Laboratory data

- HfCo (Pm-3m, polycrystal): Martensite start temperature (Ms) on cooling, at which cubic B2 HfCo with 40% of its Co replaced by Pd (Hf50Co30Pd20) begins to transform to a long-period orthorhombic (6O, Immm) martensite: value (lab-measured) 275.5 K
- ZrZn2 (Fd-3m, polycrystal): Ferromagnetic Curie temperature of Zr1-xNbxZn2 with 8% of the Zr replaced by Nb (x = 0.08); Nb lowers it continuously from that of undoped ZrZn2 (uncertainty 0.1 K): value (lab-measured) 1.2 K